| Crystal | E_g (eV) |
|---|---|
| UIr2Si2 | 0 |
| Ni2SnU2 | 0 |